Zn2Mo3O8
Band-gap energy: 1.9 eV

Lu0.5Er0.5VO4
Band-gap energy: 3.68 eV

NaBi(WO4)2
Band-gap energy: 3.47 eV

Y2Ir2O7
Band-gap energy: 0.4 eV

SrLa2Ti3O10
Band-gap energy: 3.14 eV

LiNb0.55Ta0.45O3
Band-gap energy: 3.97 eV

CdFe2O4
Band-gap energy: 2.3 eV

YNbO4
Band-gap energy: 4.4 eV

LuMnO3
Band-gap energy: 1.1 eV

Te2V2O9
Band-gap energy: 2.0 eV